La4Se3O4 is a semiconductor with a band gap of approximately 1.89 eV. Vanadium(IV) oxide (VO2) exhibits a band gap of approximately 0.65 eV.